Cs2Te has a 3.3 eV band gap.

In8S2.82Te12.18 is a semiconductor whose band gap is approximately 1.12 eV.

NbTe4 has no band gap: it is a metal.

What is the band gap of Cd0.9716Zn0.0284Te? It is about 1.53 eV.